The forbidden gap of strontium niobium oxynitride (SrNbO2N) is 1.8 eV.

For Ba0.42Sr0.58Si2, E_g = 1.17 eV.

For SrSn4, the forbidden gap is zero.

SrPd2As2 is a metallic conductor, and has no forbidden gap.

Distrontium divanadate (Sr2V2O7) has a forbidden gap of about 2.97 eV.

What is the forbidden gap of Sr0.98Ba0.02SnO3? It is about 3.97 eV.